The conduction band of Ca3V2O8 lies 3.55 eV above its valence band.

PbCrO4 is characterized by a forbidden gap of 2.3 eV.

The forbidden gap of SrGeOSe2 is about 3.16 eV.

LiGaO2 is an insulator with a forbidden gap of 5.6 eV.